Take the bandgap of PbTe0.65Se0.35 to be 0.3 eV. Cd0.9Zn0.1Te's bandgap is 1.57 eV. MnTe's bandgap is approximately 1.3 eV. TeO₃ is a wide-gap material whose bandgap is 3.25 eV. For Cd0.9716Zn0.0284Te, the bandgap is around 1.53 eV. Cd0.9Be0.1Te exhibits a bandgap of 1.72 eV.